CsMg0.25W1.75O6 is a wide-gap material whose bandgap is about 3.5 eV. The bandgap in CsTaWO₆ amounts to around 3.5 eV. Eg(WS₂) = 1.35 eV. CsNbWO₆ is a wide-gap material whose bandgap is 3.5 eV.